Laboratory data

NbB2 (P6/mmm, polycrystal): Electronic heat-capacity (Sommerfeld) coefficient of metallic NbB2 with a nominal 9% of the Nb replaced by Ni, up from 2.217 mJ/(mol K2) in undoped NbB2 | measured | value 3.602 mJ/(mol K2)